BaF2 (Fm-3m, (111) face) by measurement -> nanoindentation hardness 1.2 GPa
InAg3 (P63/mmc, load 0.02 N, 303 K) by measurement -> nanoindentation hardness 1.8 GPa
MnAlCu2 (Fm-3m, polycrystal) by measurement -> nanoindentation hardness 3.1 GPa
HfTa4C5 (Fm-3m, 97.7% dense) by measurement -> nanoindentation hardness 19 GPa
Nb2O5 (Pbam, film) by measurement -> nanoindentation hardness 6.8 GPa
MoB2 (R-3m, load 0.009 N) by measurement -> nanoindentation hardness 26 GPa